compound, source, formation enthalpy [kJ/mol]
"ZrB2 (P6/mmm, 298 K)", experimental, -292.9
"SiO2 (P3221, 298.15 K)", experimental, -910.6